Measured properties

[lab-measured] C10H5F4O2 (P-1, 203 K): unit cell = 11.25 Å³ per atom
[lab-measured] NiSi (Pnma, orthorhombic Pnma, Pnma setting): unit cell = a = 5.178 Å, b = 3.331 Å
[lab-measured] LiCrTe2 (P-3m1, 1.8 K): unit cell = a = 3.965 Å, c = 6.545 Å
[lab-measured] CuC6O2N4H5S (P21/c, 296 K): unit cell = 11.62 Å³ per atom
[lab-measured] Fe8N (I4/mmm): unit cell = a = 5.72 Å, c = 6.29 Å
[lab-measured] NiAl2O4 (Fd-3m, nanostructure): unit cell = a = 8.06 Å
[lab-measured] LaNi5 (P6/mmm): unit cell = a = 5.013 Å, c = 3.987 Å, 14.46 Å³ per atom
[lab-measured] Sr2CrN3 (P-1, 173 K): unit cell = a = 5.718 Å, b = 5.954 Å, c = 6.659 Å
[lab-measured] ZnCr2Se4 (Fd-3m, cubic spinel, 300 K): unit cell = a = 10.498 Å
[lab-measured] Y0.98Eu0.02V0.75As0.25O4 (I41/amd, 298 K): unit cell = a = 7.102 Å, c = 6.293 Å
[lab-measured] La0.7Pb0.3MnO3 (R-3c, 295 K): unit cell = a = 5.534 Å, c = 13.397 Å
[lab-measured] Sr2V4Te2H2O17 (C2/c, 293 K): unit cell = 14.30 Å³ per atom
[lab-measured] YbBr2 (Pbca, 293 K): unit cell = a = 7.107 Å
[lab-measured] PrTiFe11 (I4/mmm): unit cell = a = 8.594 Å
[lab-measured] SmMnGe (P4/nmm, powder): unit cell = a = 4.134 Å
[lab-measured] Ta0.25Nb0.75C (Fm-3m): unit cell = a = 4.464 Å
[lab-measured] NbPtGe (Pnma, powder): unit cell = a = 6.447 Å, b = 3.927 Å, c = 7.502 Å
[lab-measured] Ba2CuTe0.7W0.3O6 (P-1, triclinic hexagonal-perovskite derivative, 1.44 K): unit cell = a = 5.701 Å, b = 5.84 Å, c = 10.223 Å
[lab-measured] CuHgSBr (Pmma): unit cell = a = 10.009 Å, b = 4.138 Å, c = 9.184 Å, 23.77 Å³ per atom
[lab-measured] C10H8ClNO2Zn (P-1, 100 K): unit cell = 10.88 Å³ per atom
[lab-measured] Mo3Os (Pm-3n): unit cell = a = 4.968 Å
[lab-measured] CsPrP4O12 (P21): unit cell = 15.87 Å³ per atom
[lab-measured] In0.912Pd1.948Cu1.14 (I4/mmm): unit cell = a = 4.081 Å, c = 7.22 Å
[lab-measured] Tl2SiF6 (Fm-3m, 100 K): unit cell = a = 8.475 Å
[lab-measured] Mg9Si5 (P63/m, nanostructure): unit cell = a = 7.15 Å
[lab-measured] Cu3Mo2H2O10 (P21/c): unit cell = 12.34 Å³ per atom
[lab-measured] LiMg (Im-3m): unit cell = a = 3.484 Å
[lab-measured] C11H7 (P-1, 293 K): unit cell = 9.68 Å³ per atom
[lab-measured] SmTiFe11 (I4/mmm): unit cell = c = 4.794 Å
[lab-measured] MnSbPt (F-43m): unit cell = a = 6.21 Å, 19.96 Å³ per atom
[lab-measured] NaErS2 (R-3m): unit cell = a = 3.939 Å, c = 19.98 Å, 22.37 Å³ per atom
[lab-measured] SiO2 (I4/mcm): unit cell = a = 13.68 Å, c = 10.49 Å, 20.45 Å³ per atom